For Cr₂Ge₂Te₆, E_g = 0.6 eV. Another example is PbTe0.5Se0.35S0.15, with a bandgap of 0.33 eV.